Reported measurements

| composition | value [K per at.% Nb], measured |
|---|---|
| Fe (Im-3m): Change in the ferromagnetic Curie temperature of bcc Fe per atomic percent of Nb dissolved in it, in dilute solid solution (positive means that Nb raises the Curie temperature) | 0.8 |